Table 2. Band gap of some solids
Material	Eg (eV)
Nb₅OPt₃	0
PtSc	0
CaPtAs	0
Mo₃Pt	0